In2FeS3.6Se0.4 possesses a band gap of 1.33 eV.

LiLa3GeS7 is a wide-gap material. Its band gap is 3.02 eV.

With a band gap of 1.56 eV, TlSbS2 is a semiconductor.

Another example is Hf3Fe(CuS4)2, with a band gap of 0.22 eV.